Consider CsPbBr1.5Cl1.5, which has a gap of about 2.72 eV. Another example is CsPbCO3F, with a gap of 4.15 eV. Cs3AuP2Se8 is characterized by a gap of around 2.24 eV. Cs2TeBr6 has a gap of approximately 2.2 eV. Consider Cs2SnI2Cl2, which has a gap of about 2.62 eV. Another example is CsPb2Cl0.93Br4.07, with a gap of around 3.88 eV.